[measured] KFeSe2 (C2/c, give or take 0.2, for Fe): ordered moment = 3 μB
[measured] Ce(MnGe)2 (I4/mmm, for Mn, 2 K): ordered moment = 2.7 μB
[measured] GePrRu (P4/nmm, by neutron diffraction, for Pr): ordered moment = 2.39 μB
[measured] CaV2O4 (P21/c, low-temperature monoclinic distorted CaFe2O4 type, for V, 4.2 K): ordered moment = 1.3 μB
[measured] Sr3Fe2Cu2Se2O5 (I4/mmm, powder, for Fe, 2 K): ordered moment = 3.6 μB
[measured] Eu2Ge2Se5 (P21/c, for Eu, 2.2 K): ordered moment = 7 μB
[measured] ErPd2Sn (Fm-3m, for Er): ordered moment = 5.7 μB
[measured] Co2Mn0.91Si0.93 (Fm-3m, film, 50 nm, (001) face, for Co, 300 K): ordered moment = 1.16 μB